Table 8. Band gap of some solids
Material	$E_g$ (eV)
Sr₃Ir₄Sn₁₃	0
Pb0.8Sn0.2Te	0.2
caesium tin chloride	2.8
SrCdSnSe₄	1.54
barium metastannate (BaSnO₃)	3.1
Li₂MnSnSe₄	2.03
UPt₂Sn	0
Cs2Sn0.5Ti0.5Br6	1.82
BaSn₂S₅	2.35
SnS0.1Se0.9	0.86